Band-gap energy
- RuSbTe: 0.5 eV
- Cs3Sb: 1.6 eV
- SbF3: 4.3 eV
- Gd4Sb3: 0 eV
- NaSb: 0.82 eV
- BaSbPt: 0 eV
- Cs3Sb1.7Bi0.3Cl9: 2.85 eV
- TiIrSb: 2.4 eV
- Bi1.5Sb0.5Te1.7Se1.3: 0.24 eV
- CeAgSb2: 0 eV